Some typical values of the bandgap are 0 eV for Ti2Nb, 4.04 eV for Sr5Nb4O15, 3.25 eV for CsBa2Nb3O10, 0 eV for NbC0.5, 2.58 eV for Tl3NbS4, 0 eV for NbSi2, 0 eV for NbNi2Sn, 3.6 eV for Na2Nb4O11, 2.05 eV for FeNbO4 and 3.77 eV for BaNb2O6.